Reported measurements

Experiment gives NaTaO3 (Pnma) a unit cell of a = 5.494 Å, b = 7.751 Å, c = 5.513 Å, 11.74 Å³ per atom. Experiment gives Er3Ga5O12 (Ia-3d) a unit cell of a = 12.254 Å, 11.50 Å³ per atom. Experiment gives BaMnPF (P4/nmm, 293 K) a unit cell of a = 4.179 Å, c = 9.504 Å, 20.75 Å³ per atom. Experiments find that In0.870Ag0.046Pd1.084 (Pm-3m) has a unit cell of a = 3.233 Å.